RbHfCuS3
Band gap: 1.7 eV

HfS2
Band gap: 1.96 eV

Pd2HfIn
Band gap: 0 eV

Hf2Se3S
Band gap: 1.35 eV

HgCr2S4
Band gap: 1.4 eV

Hg3Li
Band gap: 0 eV

Hg2TeBr3
Band gap: 2.03 eV

Hg0.8Cd0.2Te
Band gap: 0.17 eV

HgI2 (tetragonal)
Band gap: 2.13 eV

HgGa2S4
Band gap: 2.84 eV